Gap
- LuCu₂Si₂: 0 eV
- CuBaSiTe₃: 1.65 eV
- lutetium monosilicate (Lu₂SiO₅): 6.6 eV
- Ag₂SrSiS₄: 2.08 eV